Laboratory data

compound & method & core-level binding energy [eV] \\
\hline
PdSe2 (Pbca, for the 3d5/2 line, counted from the valence band's top, by photoemission, on a single crystal, for Pd) & experiment & 336.6 \\
TiC (Fm-3m, for the 1s line, counted from the Fermi level, by x-ray photoemission, on a single crystal, for C) & experiment & 281.5 \\